BaCoSO exhibits a gap of approximately 1.3 eV.

BaCuSeF exhibits a gap of about 3.0 eV.

The gap is 4.9 eV in BaZr0.999Bi0.001O3, against 2.88 eV in BaGa2SiSe6.

It takes around 4.9 eV to lift an electron across the gap of BaYSi4N7.

Ba2GdSbO6 is a wide-gap material whose gap is around 4.46 eV.

BaZr0.8Sn0.2O3 is characterized by a gap of approximately 4.5 eV.

Ba2ZnTeO6 is a wide-gap material with a gap of about 3.52 eV.

BaZn(TeO3)Cl2 has a wider gap (4.48 eV) than CsBa2GeS4Cl (3.33 eV).